C (P63/mmc, monolayer, monolayer graphene): 2D band shift rate per percent uniaxial tensile strain (strain, not pressure, coefficient), 488 nm excitation by measurement -> value -53.6 cm-1/%
C (P63/mmc, graphite): uniaxial tensile strain coefficient of the 2D2 component by measurement -> value -50.9 cm-1/%
P (Cmce, few layer, orthorhombic black phosphorus): strain coefficient (not pressure) of B2g Raman mode, uniaxial tensile strain along zigzag by measurement -> value -3 cm-1/%
Te (P3121, film, trigonal, helical chains): A1 red-shift per % uniaxial tensile strain along c (strain, not pressure, coefficient; magnitude) by measurement -> value 1 cm-1/%
MoSe2 (P63/mmc, monolayer, 1H monolayer, 300 K): magnitude of A1g softening per % biaxial tensile strain (strain coefficient, not pressure) by measurement -> value 3.35 cm-1/%
P (Cmce, few layer, orthorhombic black phosphorus (A17), 300 K): uniaxial strain coefficient (not pressure) of B2g mode, tensile strain 34 deg from armchair by measurement -> value -1.4 cm-1/%
P (Cmce, few layer, black phosphorus (orthorhombic, puckered layers)): uniaxial strain coefficient (not pressure), B2g, zigzag tensile, magnitude by measurement -> value 5.46 cm-1/%
P (Cmce, few layer, orthorhombic black phosphorus (A17), 300 K): uniaxial strain coefficient (not pressure) of first Ag mode, tensile strain 34 deg from armchair by measurement -> value -1.1 cm-1/%
C (P63/mmc, few layer, 2 layers, Bernal (AB) stacked bilayer): 2D band components (all four) shift per percent uniaxial tensile strain (not pressure), 633 nm excitation by measurement -> value -55 cm-1/%
P (Cmce, few layer, black phosphorus (orthorhombic, puckered layers)): uniaxial strain coefficient (not pressure), Ag1, armchair tensile, magnitude of red-shift by measurement -> value 1.37 cm-1/%
C (P63/mmc, monolayer, monolayer graphene): 2D peak shift per percent equibiaxial strain (strain, not pressure, coefficient) by measurement -> value -148.2 cm-1/%
P (Cmce, few layer, orthorhombic black phosphorus (A17), 300 K): uniaxial strain coefficient (not pressure) of second Ag mode, tensile strain 34 deg from armchair by measurement -> value -0.5 cm-1/%